Values from experiment

formula, source, unit cell
"H6C3S2IN3 (C2/c, 150 K)", experimental, 13.44 Å³ per atom
"Cs2Al2As2O9 (P-1, 295 K)", experimental, 17.66 Å³ per atom
Ti2Al0.39Ga0.61C (P63/mmc), experimental, "a = 3.061 Å, c = 13.459 Å"
NdZn11 (I41/amd), experimental, "a = 10.64 Å, c = 6.812 Å, 16.07 Å³ per atom"